Table 7. Band gap of some solids
Material	Eg (eV)
ThPt₂	0
PuPt₂	0
PuC	0
Pu₂C₃	0
Pu₂TeO₂	0.65
Pu₃S₄	0.5
Pu	0
PuB₂C	0
PuRh₂	0
Rb₂Sn₂S₈	2.16